Band gap
- manganese monoboride: 0 eV
- calcium manganese oxide: 1.55 eV
- Zn0.88Mn0.12Te: 2.32 eV
- BaMn2Sb2: 0.41 eV
- manganese disulphide: 2.0 eV
- Mn3As2H26S8N10: 2.46 eV